Sn2SbS2I3
Bandgap: 1.5 eV

Ba2SnS3F2
Bandgap: 3.21 eV

CsBa2SnS4Cl
Bandgap: 2.6 eV

Bi12SnO20
Bandgap: 2.86 eV

Sn3Th
Bandgap: 0 eV

AgInSnSe4
Bandgap: 0.94 eV